Table 9. Band gap of some solids
Material	$E_g$ (eV)
ZnAs₂	0.92
SrZn₂P₂	1.7